Re6Se8Cl2
Energy gap: 1.58 eV

LiGaGe2Se6
Energy gap: 2.64 eV

TlSbSe2
Energy gap: 0.82 eV

dilanthanum triselenide
Energy gap: 2.3 eV

Ba3In2O5Cu2S1.5Se0.5
Energy gap: 1.65 eV

Li0.5Ag0.5GaSe2
Energy gap: 2.2 eV

barium triselenide
Energy gap: 1.6 eV

Tl2GeSe3
Energy gap: 1.7 eV

Li0.2Na0.8AsSe2
Energy gap: 1.57 eV

Cd0.37Zn0.63Se
Energy gap: 2.23 eV